| Crystal | Band-gap energy (eV) |
|---|---|
| Li2GeTeO6 | 4.65 |
| Li2MnSnSe4 | 2.03 |
| LiAlB14 | 1.82 |
| Li2HfTeO6 | 3.98 |